cadmium silicon diphosphide
Band gap: 2.2 eV

thallium tetrathiophosphate
Band gap: 2.2 eV

nickel orthophosphate
Band gap: 4.74 eV

palladium phosphide sulfide (PdPS)
Band gap: 1.4 eV

CaCd2P2
Band gap: 1.58 eV

NaB3P2S10
Band gap: 3.42 eV

SrCd2P2
Band gap: 1.29 eV

BaSn(PO4)2
Band gap: 3.65 eV

thorium(IV) phosphide
Band gap: 0.43 eV

Cs6Sn2Se4(PSe5)2
Band gap: 2.09 eV